Going from Cu(OH)Cl to Y2O2S, the band gap rises from 2.4 eV to 4.7 eV.

The band gap is 4.95 eV in C4H8N2O3, against 0.4 eV in Sr(RuO3)2.

For RbIO3, the band gap is about 4.0 eV.

Zn2Te3O8 is a wide-gap material whose band gap is approximately 3.75 eV.

The accepted value for the band gap of ZnFe4CoO8 is about 1.31 eV.

Li3CuO3 exhibits a band gap of 0.88 eV.

For CaFe2O4, the band gap is 1.9 eV.

How wide is the band gap in LaGaO3? It's 4.4 eV.